Some typical values of the band gap are 1.2 eV for Cu₃BiS₃, 2.22 eV for ThSO, 3.54 eV for SrEr₂S₄ and 0.4 eV for thallium bismuth disulfide.